Laboratory data

compound & method & superconducting temperature [K] \\
\hline
LaPtGe (I41md, by heat capacity, on a polycrystal) & experiment & 2.9 \\
YIr2Si2 (P4/nmm, by heat capacity, on a polycrystal) & experiment & 2.52 \\
Zr (P63/mmc) & experiment & 0.6 \\
Al2NNb3 (P4132) & experiment & 1.3 \\
In (I4/mmm, on a bulk sample) & experiment & 3.4 \\
LuB4Ru4 (I41/acd) & experiment & 2.06 \\
RbC8 (Fddd) & experiment & 0.026 \\
Nb3Sn (Pm-3n, by four-point resistivity, on a polycrystal) & experiment & 18.1 \\
LaRhSi3 (I4mm, by heat capacity, on a polycrystal) & experiment & 2.16 \\
Ce2PdIn8 (P4/mmm, by heat capacity, on single crystals) & experiment & 0.68 \\
WB (I41/amd, by magnetic measurements) & experiment & 4.3 \\